| Material | Eg (eV) |
|---|---|
| Ga2Se0.3Te2.7 | 1.15 |
| Na3CuSnSe4 | 2.07 |